The band gap of Si4P4Ru is about 1.9 eV. Sr(RuO3)2 is a narrow-gap material whose band gap is about 0.4 eV.